It takes about 4.13 eV to lift an electron across the bandgap of NdInO3.

What is the bandgap of Bi2InTaO7? It is about 2.81 eV.

Eg(Tl2In2SeS3) = 2.19 eV.

NaInS2 is characterized by a bandgap of 2.3 eV.

The valence and conduction bands of Ga0.6In1.4Se3 are separated by about 2.09 eV.

The bandgap in Co(IO3)2 amounts to approximately 3.7 eV.

It takes 4.52 eV to lift an electron across the bandgap of Sc(IO3)3.

How wide is the bandgap in Rb2TeI6? It's about 1.43 eV.

K2PtI6 and LuI3 have bandgaps of 1.36 and 4.2 eV, respectively.